Some typical values of the forbidden gap are 1.07 eV for Cu2GeS0.6Se2.4, 2.2 eV for Cu₃LiSn₂O₆, 1.95 eV for RbCuTeS₃ and 2.22 eV for Cu₆PS₅Cl.